IrTe2 is a metallic conductor, and has no band gap.

Tl2GeTe5 is a narrow-gap material whose band gap is 0.17 eV.

Al2Te3 exhibits a band gap of 2.5 eV.

CuIn5Te8 has a 0.94 eV band gap.

The accepted value for the band gap of PbGd2Te4 is around 0.46 eV.

E_g(Sr2CaTeO6) = 3.75 eV.